Silver indium diselenide (AgInSe2)'s forbidden gap is 1.23 eV. Ga0.878In0.122As0.113Sb0.887 has a 0.58 eV forbidden gap.